By experiment, one obtains for AgBr (Fm-3m, 195 K) an elastic constant C44 of 7.65 GPa.